| compound | unit cell, measured |
|---|---|
| PdSeO3 (C2/m) | a = 6.788 Å, b = 7.03 Å, c = 7.008 Å |
| Cr3Cu2SbS8 (Fd-3m) | a = 9.993 Å |